The bandgap in Zn0.07Ga0.93N0.93O0.07 amounts to about 2.89 eV.

Take the bandgap of In0.4Ga1.6HgSe4 to be around 1.99 eV.

GaSe is a semiconductor. Its bandgap is 2.05 eV.

It takes 3.57 eV to lift an electron across the bandgap of LiGaSe₂.

For RuGa₂, Eg = 0.42 eV.

Consider Cu0.11Li0.89GaO2, which has a bandgap of around 3.0 eV.